For NdCrO3, the band gap is 3.1 eV. With a band gap of around 6.97 eV, Ba2Mg(BO2)6 is an insulator. The band gap in Sr2TiO4 amounts to 3.52 eV. EuCu3Fe4O12 is a narrow-gap material. Its band gap is 0.12 eV. Consider Sr2CeIrO6, which has a band gap of around 0.3 eV. NiAg2O2 is a metallic conductor, and has no band gap.